Rb₆(PS₅)(P₂S₁₀)
Band-gap energy: 2.3 eV

RbCaF₃
Band-gap energy: 10.9 eV

RbHfCuS₃
Band-gap energy: 1.7 eV

Rb₃Bi₂Br₉
Band-gap energy: 2.62 eV

Rb₄Pb(PSe₄)₂
Band-gap energy: 2.22 eV

Rb₂MnP₂Se₆
Band-gap energy: 2.41 eV

Rb₂TeCl₆
Band-gap energy: 2.38 eV

RbI
Band-gap energy: 6.1 eV

Rb₂TeBr₆
Band-gap energy: 2.19 eV

RbAuCl₄
Band-gap energy: 2.37 eV